Another example is HgEuGeSe4, with a band gap of approximately 1.97 eV.

It takes around 1.95 eV to lift an electron across the band gap of Cd4SiSe6.

For copper diselenide, the band gap is zero.

How wide is the band gap in CuGaS1.5Se0.5? It's approximately 2.29 eV.